Values from experiment

When GaAs (F-43m) is measured, the positron lifetime is 231 ps.